composition, source, unit cell
"EuGdCuSe3 (Pnma, powder)", experimental, "a = 10.67 Å, b = 4.1 Å, c = 13.4 Å"
"C9H8 (P21/c, 291 K)", experimental, 9.3 Å³ per atom